Take the band gap of calcium chloride to be approximately 10.5 eV. Cesium europium chloride (CsEuCl3) possesses a band gap of 2.91 eV. How wide is the band gap in chromium(III) oxide chloride (CrOCl)? It's 2.8 eV. La3Se4Cl has a 1.75 eV band gap.